Potassium iodide (KI) is an insulator whose gap is 6.2 eV.

Potassium triniobate (KNb3O8) exhibits a gap of about 3.7 eV.

K3Ta2AsS11 has a 2.21 eV gap.

How wide is the gap in KTbSe4? It's 1.65 eV.

What is the gap of K2CsSb? It is 1.0 eV.

The gap of potassium trivanadate (KV3O8) is 1.91 eV.

K7NbAs4 (Eg = 1.8 eV) is a semiconductor.

KZrCuSe3 is characterized by a gap of 0.9 eV.

KOs2O6 is a metal (Eg = 0 eV).

K2Ce(PO4)2 is known to have a gap of around 2.46 eV.